Measured properties

Experiment gives Cu3Au (Pm-3m) a formation enthalpy of -28.45 kJ/mol. Experiment gives Ti2O3 (R-3c, 298 K) a formation enthalpy of -1521 kJ/mol.